Band gap
- PbTa4O11: 3.8 eV
- SrTa2O6 (orthorhombic): 4.4 eV
- LaRhO3: 1.6 eV
- BiMnVO5: 1.8 eV
- Pr2Ru2O7: 0.25 eV
- BiOIO3: 3.2 eV
- In(PO3)3: 5.6 eV
- Mn3TeO6: 2.6 eV
- CaV2O4: 0.07 eV
- CaTa2O6: 4.0 eV